Ru₂UZn₂₀ is a metal, with no band gap. UGa₃ has a band gap of 0 eV. It is a metal. TmNiSb ($E_g$ = 0.26 eV) is a narrow-gap material. The band gap of Tm is 0 eV, as it is metallic.